BaF2 (Fm-3m): Piezo-optic constant q44 in visible light: the change in inverse optical permittivity (1/n^2) along a [111] uniaxial stress minus that across it, per unit stress, tension positive. Positive means that tension along [111] lowers the index along the axis relative to the transverse one: n_par - n_perp = -(n^3/2) q44 stress by measurement -> value 1.06 1e-12 Pa^-1